Am has a band gap of 0 eV. It is a metal. CuAl0.5Ga0.5O2's band gap is about 2.84 eV. With a band gap of 7.08 eV, GdAlO3 is an insulator. CuAlBr4 exhibits a band gap of 4.39 eV. For CuAlCl4, Eg = 4.39 eV. For LiAlSe2, the band gap is around 3.6 eV. With a band gap of about 2.5 eV, Al2Te3 is a semiconductor. Fe3Al has no band gap: it is a metal. AlTh2 is metallic, so its band gap is 0 eV. What is the band gap of Al(FeB)2? It has none, as it is a metal.